The accepted value for the energy gap of Si4P4Ru is 1.9 eV. Take the energy gap of ZnP2 (P41212) to be around 2.21 eV. What is the energy gap of UPS? It has none, as it is a metal. LaIrP has an energy gap of 0 eV. It is a metal.